Measured properties

compound & method & pressure derivative of the bulk modulus \\
\hline
ZrSiS (P4/nmm, fitted up to 30 GPa, across changes of structure, by x-ray diffraction under pressure) & experiment & 5.1 \\
SrMoO4 (I41/a, at room temperature, by x-ray diffraction under pressure, on a powder) & experiment & 4.2 \\
EuMnO3 (Pnma, at room temperature, by x-ray diffraction under pressure, on a powder) & experiment & 4.4 \\